Ca₃Rh₄Sn₁₃
Band gap: 0 eV

KGaSnS₄
Band gap: 2.1 eV

Co₃Sn₂S₂
Band gap: 0 eV

Sn₃PO₅F
Band gap: 3.62 eV

SnS1.4Se0.6
Band gap: 1.65 eV

Ge0.946Sn0.054
Band gap: 0.61 eV

SnBr₂
Band gap: 3.4 eV

SnCl₂
Band gap: 3.9 eV

Ag₂SnSe₃
Band gap: 0.81 eV

SnP₂S₆
Band gap: 2.3 eV